Table 6. Band-gap energy of some solids
Material	E_g (eV)
Ce7Rh3	0
cerium monosulfide (CeS)	0
cerium(III) vanadate	1.8
K2Ce(PO4)2	2.46